ZnAl2S4
Band gap: 3.42 eV

Pb5Sb8S17
Band gap: 1.5 eV

RbZnAgS2
Band gap: 2.05 eV

CuInS2
Band gap: 1.53 eV

Li6PS5Cl
Band gap: 3.88 eV

PdS
Band gap: 1.6 eV